Table 5. Band-gap energy of some solids
Material	Eg (eV)
rubidium hexabromotellurate(IV) (Rb2TeBr6)	2.19
sodium bromide	7.5
triniobium octabromide (Nb3Br8)	0.37
C16H24Br2Cl2CuN2	2.09
Cs2NaY0.997Ce0.003Br6	6.16
CsSn2Br5	3.3